Bandgap
- SnSe0.87S0.1I0.03: 0.93 eV
- Ca2SnO4: 5.05 eV
- SrZnSnSe4: 2.14 eV
- CdSnO3: 3.0 eV
- Ni3Sn: 0 eV
- La3SnGa5O14: 4.6 eV
- Bi2Sn2O7: 2.75 eV
- ZnSnP2 (chalcopyrite): 1.66 eV
- SnS1.62Se0.38: 1.79 eV
- Cs2Sn2S6: 2.44 eV